Energy gap
- Li2In2GeSe6: 2.3 eV
- Li6PS5Cl: 3.88 eV
- LiMgP0.83V0.17O4: 3.9 eV
- LiNb0.3Ta0.7O3: 4.09 eV